| Crystal | Eg (eV) |
|---|---|
| (NH4)2PtI6 | 1.36 |
| Sn3N4 | 1.55 |
| NaNO2 | 3.14 |
| Mn0.55Zn0.45GeN2 | 2.6 |
| BaSiN2 | 4.1 |
| Y3Si5N9O | 4.0 |